formula, source, hole mobility [cm²/(V s)]
"Cu2CdSnSe4 (I-42m, polycrystal, 4.1e+18 carriers per cm³, Hall, 295 K)", measured, 14.14